Reported measurements

[experimental] KNbO3 (P4mm, along c): electric polarisation = 37 μC/cm²
[experimental] TbMnO3 (Pnma, roughly, along b): electric polarisation = 0.08 μC/cm²